Table 1. Energy gap of some solids
Material	Eg (eV)
GdScS3	2.1
Sc2Se3	2.13